PbMo6Se8 is a metallic conductor, and has no band gap.

MoB has no band gap: it is a metal.

For Mo2GaC, the band gap is zero.

ErMo6Se8 is metallic, so its band gap is 0 eV.